Measured properties

- CuI (F-43m, 298.15 K): heat capacity (measured) 54.1 J/(mol K)
- CaSiO3 (C2/c, 298.15 K): heat capacity (measured) 87.45 J/(mol K)